Experiments find that LaBr3 (P63/m) has a Ce3+ Stokes shift of 0.54 eV. Experiments find that LiO4SiY (P21/c) has a Ce3+ Stokes shift of 0.44 eV. Experiments find that Be2La2O5 (C2/c) has a Ce3+ Stokes shift of 0.85 eV. Experiment gives LiYF4 (I41/a) a Ce3+ Stokes shift of 0.19 eV.